The valence and conduction bands of potassium hexatitanate (K₂Ti₆O₁₃) are separated by about 3.5 eV.

Eg(Li₂Nd₂Ti₃O₁₀) = 3.65 eV.

The band gap of Ti0.625Mo0.375 is 0 eV, as it is metallic.

Titanium trisulphide (TiS₃) is characterized by a band gap of about 1.07 eV.